compound, source, ordered moment [μB]
"MnBi (P63/mmc, at 5 K, by neutron diffraction, on a single crystal, for Mn)", experimental, 3.9
"Fe2O3 (R-3c, powder, for Fe)", experimental, 4.22
"LuVO3 (Pnma, for V)", experimental, 1.2
"Li2Ni(WO4)2 (P-1, at 1.5 K, by neutron diffraction, on a powder, for Ni)", experimental, 1.8